Laboratory data

formula, source, value [%]
"Co3(SnS)2 (R-3m, powder, 298 K): Approximate share of the In atoms that sit on interlayer Sn sites rather than within the kagome layers in Co3Sn1.2In0.8S2, where the preference is strongest (random would be 50%)", measured, 75
"Ca(FeAs)2 (I4/mmm, 105 K): Approximate elongation of the c axis, relative to the free crystal, under about 0.3% biaxial compression of the basal (001) plane (not the (110) plane) in CaFe2As2 with 3.5% of the Fe replaced by Co, at 105 K; positive means expansion", measured, 0.55
"SiC (F-43m, 6-layer polytype, powder): Volume reduction from zinc-blende to rocksalt SiC at 66.6 GPa (positive means rocksalt is smaller)", measured, 17.4
"GaP (F-43m, 1e+19 carriers per cm³, Hall, 280 K): Total variation of the electron Hall mobility of heavily Te-doped n-type GaP at 280 K as hydrostatic pressure is raised from ambient to at least 13 kbar (the plot spans 0-16 kbar), in percent of the mobility. It is an approximate magnitude with no direction stated: the mobility, between 40 and 50 cm2/(V s), is almost independent of pressure", measured, 4